Table 7. Band gap of some solids
Material	$E_g$ (eV)
Cu3DyS3	1.6
CsAgTeS3	2.4
SnSe0.67S0.3I0.03	0.97
Cu0.65Ga0.615Ge0.375S2	2.36